Table 1. Band-gap energy of some solids
Material	E_g (eV)
RbHgSbSe3	1.75
CsCdSmSe3	2.47
SbSeBr	1.84
Li0.2Na0.8AsSe2	1.57
GeS0.79Se0.21	1.49
ZnSc2S2.8Se1.2	1.83